Fe3Sn2 (R-3m, 295 K): Volume of the hexagonal cell (six formula units) of R-3m Fe3Sn2 under a hydrostatic pressure of 26 GPa at room temperature (down from 483.6 A^3 at 1 GPa) | experimental | value 408.2 A^3
CeO2 (Fm-3m, powder): Room-temperature volume of the cubic fluorite unit cell of CeO2 with 10% of the Ce replaced by Hf (Ce0.9Hf0.1O2); the cell shrinks to this from 158.2 A^3 in undoped CeO2 | experimental | value 155.83 A^3
FePSe3 (R-3): Volume of the hexagonal cell (six FePSe3 units) of R-3 FePSe3 under 4.4 GPa of hydrostatic pressure at room temperature | experimental | value 588.5 A^3
AlHO2 (Pmn21, 295 K): Volume of the cell of two formula units at 7.85 GPa, down from 56.406 A^3 at ambient pressure | experimental | value 53.78 A^3
Bi2Se3 (C2/m, powder): Unit-cell volume (4 formula units) of monoclinic C2/m beta-Bi2Se3 extrapolated to zero pressure by a Birch-Murnaghan fit to volumes measured between about 10 and 20 GPa (B0 = 66 GPa, B0' fixed at 4.5) | experimental | value 529 A^3
ZnCu2SnSe4 (I-4, powder): Change in the tetragonal unit-cell volume (two formula units) of Cu2Zn(Sn,Ge)Se4 as Ge/(Ge+Sn) rises from 0 to 1, linear in Ge content; negative means the cell shrinks | experimental | value -20.03 A^3
C22H14 (P-1, powder): Unit-cell volume (two molecules) of pentacene at 0.88 GPa hydrostatic pressure, down from 690.13 A^3 at ambient pressure | experimental | value 650.05 A^3
Hf2Si (I4/mcm, polycrystal): Volume of the 12-atom tetragonal cell with all Si replaced by Al (Hf2Al), up from 222.65 A^3 in Hf2Si; across the continuous Hf2(Si,Al) solid solution the cell grows with Al content, lying slightly below Vegard's linear rule | experimental | value 246.46 A^3